Experimental results

Ta2Ni (I4/mcm, 1200 K): Solid-solubility limit of Ti in Ta2Ni at 927 °C: the greatest Ti content of the phase, in atomic percent of all atoms. It is the total over all sites and does not show that Ti replaces Ni rather than Ta | lab-measured | value 17.5 at.% Ti